How wide is the band gap in RuSbTe? It's about 0.5 eV.

With a band gap of around 0.2 eV, GeSbBiTe4 is a narrow-gap material.

Sb5O7I is known to have a band gap of 3.3 eV.

Eg(Pb5Sb4S11) = 1.32 eV.

What is the band gap of SbF3? It is 4.3 eV.

SbI3(S8)3 is a semiconductor. Its band gap is around 2.52 eV.

With a band gap of about 1.84 eV, SbSI is a semiconductor.

InSb2S4Cl is a semiconductor whose band gap is 1.8 eV.

For Zr5Sb3, the band gap is zero.

Eg(Mg3Sb1.4Bi0.6) = 0.27 eV.